BiLa is metallic, so its band gap is 0 eV.

Ag0.65Bi0.45I2 is known to have a band gap of 1.5 eV.

Holmium monobismuthide is a metallic conductor, and has no band gap.

Cs3Sb1.7Bi0.3Cl9 is a semiconductor whose band gap is 2.85 eV.